The accepted value for the band gap of SrSiN2 is 4.2 eV.

For BaSiN2, Eg = 4.1 eV.

For Li0.9Zn0.1Ge1.9Ga0.1N3, the band gap is about 3.72 eV.

V3AsN is a metal, with no band gap.